composition & method & unit cell \\
\hline
Cu4Bi5S10 (C2/m) & experiment & 22.17 Å³ per atom \\